PrRu₄As₁₂ has no band gap: it is a metal.

The band gap in TiSiRu₂ amounts to 0.24 eV.